Band gap
- Bi2MoO6: 2.7 eV
- MnCr2O4: 2.5 eV
- Cu2PbO2: 1.7 eV
- NaNbO3: 3.4 eV
- YSeBO2: 3.45 eV
- PbSeO3: 3.17 eV